Ba2YGaTe5
Bandgap: 1.08 eV

Au5Ba
Bandgap: 0 eV

Ba4SiSb2Se11
Bandgap: 1.43 eV

BaTa2O6
Bandgap: 4.1 eV

BaFMgBi
Bandgap: 0.9 eV

BaZrO3
Bandgap: 5.3 eV

Ba2LaBiO6
Bandgap: 1.6 eV

BaFe2As2
Bandgap: 0 eV

BaFe1.79Se3
Bandgap: 0.3 eV

Ba3NaN
Bandgap: 0 eV